The energy gap of Cd₂Re₂O₇ is 0 eV, as it is metallic. TaReSi is metallic, so its energy gap is 0 eV.